Some typical values of the band gap are 3.03 eV for Bi₂ZnOB₂O₆, 3.9 eV for Li₂ZnSiS₄, 3.3 eV for Sr₂ZnGe₂OS₆, 0 eV for AuZn, 3.6 eV for Zn(OH)F and 1.6 eV for Sr(ZnN)₂.